Experimental results

Experiment gives YFe4Cu3O12 (Pn-3, 100 K) a unit cell of a = 7.292 Å, 9.69 Å³ per atom.